Table 8. Bandgap of some solids
Material	E_g (eV)
Li2TiTeO6	3.67
Cd0.9Be0.1Te	1.72
AgTe3	0
SnSe0.8Te0.2	0.6
Hg3Te2Br2	2.7
ditellurium iodide	0.69
SiSbTe3	0.6
Ba2CdTeO6	3.3
Zn3V2TeO10	2.96
ruthenium ditelluride	0.25